Some typical values of the band gap are 3.13 eV for AgAlS2, 2.92 eV for KAg2PS4, 1.1 eV for AgTlS2, 2.44 eV for Cs2TiAg2S4, 3.4 eV for Li0.6Ag0.4GaS2, 3.55 eV for TaAgSe2O7, 1.58 eV for RbAgSe4, 0 eV for AgIn2, 2.7 eV for AgGaS2 and 2.43 eV for Ag3PS4.